MoS2 (R3m, 3-layer polytype) | experimental | elastic constant C44 16.9 GPa
Cu (Fm-3m, 295 K) | experimental | elastic constant C44 75.42 GPa
Mo (Im-3m, 298 K) | experimental | elastic constant C44 108.9 GPa
TaSi2 (P6422, 295 K) | experimental | elastic constant C44 143.7 GPa
Cu (Fm-3m, 300 K) | experimental | elastic constant C44 75.39 GPa
Sr2RuO4 (I4/mmm, tetragonal layered perovskite, 4 K) | experimental | elastic constant C44 69.5 GPa
SF6 (Im-3m, 221 K) | experimental | elastic constant C44 1.32 GPa
H2 (P63/mmc, 13.2 K) | experimental | elastic constant C44 0.104 GPa